Measured properties

| compound | value [mole fraction V], experimental |
|---|---|
| Ti (P63/mmc): Maximum equilibrium solubility of V in high-purity hcp (alpha) Ti, in equilibrium with the bcc (beta) Ti-V phase: about 0.037 mole fraction at both 773 K and 873 K | 0.037 |